Values from experiment

Experiment gives CdSe (P63mc, at 2000 nm, along c, 295 K) a refractive index of 2.4873.

Experiments find that Ba0.978Ca0.025Mg0.977Fe0.016Mn0.004C2O6 (R-3c, at 589 nm, along c, 298 K) has a refractive index of 1.519.

Experiments find that BHO2 (P21/c, at 589 nm, least principal value) has a refractive index of 1.434.

Experiments find that Ca1.00Mg0.01As1.96P0.03S0.01H3.98O8 (P-1, at 589 nm) has a refractive index of 1.602.